For columbium carbide (NbC), the bandgap is zero. NaSnAsS₄ has a bandgap of 2.17 eV. NaSbSe₂ has a 1.3 eV bandgap. What is the bandgap of Na₃Sn₂ClF₆? It is 3.88 eV. What is the bandgap of Na₆Si₃S₈O? It is 3.57 eV. Sodium tetrathiovanadate (Na₃VS₄) has a bandgap of 2.1 eV. What is the bandgap of NaCu₅S₃? It is 0.49 eV. For NaRhO₂, E_g = 1.8 eV. E_g(sodium iodide) = 5.9 eV. Another example is NaSc(SeO₃)₂, with a bandgap of approximately 5.5 eV.